| Material | E_g (eV) |
|---|---|
| K2SiF6 | 9.6 |
| CrSiTe3 | 0.4 |
| EuIr2Si2 | 0 |
| Li2SrSiS4 | 3.94 |
| ThSi2 | 0 |
| Al4SiO8 | 7.7 |
| Lu2Si2O7 | 7.15 |
| Mg3Al2Si3O12 | 8.7 |
| USi3 | 0 |
| Cu2ZnSn0.8Si0.2Se4 | 1.3 |